What is the forbidden gap of Li2W2O7? It is 4.03 eV.

For Li2PtO3, Eg = 2.3 eV.